Laboratory data

compound & method & unit cell \\
\hline
CaB3H5O8 (P21) & experiment & 8.30 Å³ per atom \\
CsNpAgS3 (Cmcm, 100 K) & experiment & b = 15.144 Å \\
Bi2Te3 (R-3m) & experiment & a = 4.386 Å, c = 30.497 Å, 33.87 Å³ per atom \\
H13C6NO3 (Pna21, 293 K) & experiment & a = 11.965 Å, b = 8.328 Å, c = 7.605 Å, 8.24 Å³ per atom \\